Hf3Cu8 (Pnma) was studied experimentally, and its unit cell equals a = 7.811 Å, b = 8.101 Å, c = 9.947 Å, 14.31 Å³ per atom.
SrBiBrO2 (Cmcm) was studied experimentally, and its unit cell equals a = 5.768 Å, b = 12.825 Å, c = 5.646 Å, 20.88 Å³ per atom.
As measured, K2Zn5As4 (Cmcm, 173 K) is found to have a unit cell of a = 11.576 Å, b = 7.048 Å, c = 11.635 Å, 21.57 Å³ per atom.
SrRh2B2 (Fddd) was studied experimentally, and its unit cell equals c = 10.672 Å.
C10H12F6FeN4O6S2 (P-1, 173 K) was studied experimentally, and its unit cell equals 12.27 Å³ per atom.
As measured, Na4Co3P4H18O24 (P21/c) is found to have a unit cell of 9.68 Å³ per atom.
As measured, Li (P63/mmc, 78 K) is found to have a unit cell of a = 3.111 Å, c = 5.093 Å, 21.34 Å³ per atom.
As measured, SrMg3SiN4 (I41/a, 293 K) is found to have a unit cell of a = 11.495 Å, c = 13.512 Å, 12.40 Å³ per atom.
As measured, Ga4Hg11As4Br16 (C2/m) is found to have a unit cell of 31.84 Å³ per atom.
C5H9N9 (P21/m, 200 K) was studied experimentally, and its unit cell equals 9.32 Å³ per atom.
C28H32CdO9 (C2, 295 K) was studied experimentally, and its unit cell equals a = 28.998 Å, b = 5.76 Å, c = 8.162 Å.
C32H22CuN8O4S4 (P1, 293 K) was studied experimentally, and its unit cell equals a = 6.966 Å, b = 10.574 Å, c = 12.026 Å.
As measured, EuCoO3 (Pnma, powder, 295 K) is found to have a unit cell of a = 5.372 Å, b = 7.479 Å, c = 5.257 Å.
YHSe (P-6m2) was studied experimentally, and its unit cell equals a = 3.833 Å.
CaWO4 (I41/a, 298 K) was studied experimentally, and its unit cell equals a = 5.245 Å, c = 11.381 Å, 13.04 Å³ per atom.
CuInS2 (I-42d) was studied experimentally, and its unit cell equals a = 5.523 Å, c = 11.125 Å.
As measured, C11H9N3O (P-1, 173 K) is found to have a unit cell of 9.69 Å³ per atom.
As measured, V2GeN (P63/mmc, powder) is found to have a unit cell of a = 2.987 Å, c = 12.257 Å.
As measured, Na2B29 (Cm) is found to have a unit cell of 8.24 Å³ per atom.
Te4Pd9 (P21/c) was studied experimentally, and its unit cell equals 17.66 Å³ per atom.
As measured, GdOF (R-3m, powder) is found to have a unit cell of a = 3.868 Å, c = 19.269 Å.
Sr2Ti2Sb2OF2 (I4/mmm) was studied experimentally, and its unit cell equals c = 20.886 Å.
Nd2Ir3Sb4 (Pnma, orthorhombic Pr2Ir3Sb4 type, Pnma setting, 300 K) was studied experimentally, and its unit cell equals a = 16.098 Å, b = 4.529 Å, c = 10.923 Å.
CuPS3 (P42/mnm) was studied experimentally, and its unit cell equals a = 5.256 Å, c = 15.066 Å.
As measured, Cs2NaTiF6 (P-3m1) is found to have a unit cell of a = 6.288 Å, c = 15.309 Å, 17.47 Å³ per atom.
As measured, C13H12O2 (C2/c, 293 K) is found to have a unit cell of 9.59 Å³ per atom.
As measured, Pr2NiIrO6 (P21/c, powder, monoclinic ordered double perovskite, P21/n setting, 1.5 K) is found to have a unit cell of a = 5.47 Å, b = 5.672 Å, c = 7.785 Å.
Th2BPO8 (P21/c) was studied experimentally, and its unit cell equals 11.22 Å³ per atom.
As measured, Ba2Hg3Pd7O14 (C2/m) is found to have a unit cell of 13.79 Å³ per atom.
As measured, Sn2S3 (Pnma) is found to have a unit cell of a = 8.878 Å, b = 3.751 Å, c = 14.02 Å, 23.34 Å³ per atom.
As measured, ZnH11C6N2Cl3 (P21/c, 120 K) is found to have a unit cell of 12.02 Å³ per atom.
As measured, PbSb2O6 (P-31m) is found to have a unit cell of a = 5.295 Å, c = 5.372 Å.